Al2Se3 has a band gap of approximately 3.1 eV.

LuNiAl has no band gap: it is a metal.

Al2Y is a metal, with no band gap.

Al4SiC4 is a semiconductor with a band gap of 2.5 eV.